| Crystal | Band gap (eV) |
|---|---|
| C (diamond) | 5.47 |
| yttrium hypocarbide (Y₂C) | 0 |
| lanthanum carbide (LaC₂) | 0 |
| C₁₆H₂₂Br₆F₂N₂Sn | 2.58 |
| Al₄SiC₄ | 2.5 |
| ErNi₂B₂C | 0 |